Take the forbidden gap of CsZnErSe₃ to be 2.63 eV.

Zn0.83Cd0.17Se is known to have a forbidden gap of 2.49 eV.